The bandgap in Rb2Ba(MoO4)2 amounts to around 4.4 eV. OV3Zr3 is metallic, so its bandgap is 0 eV.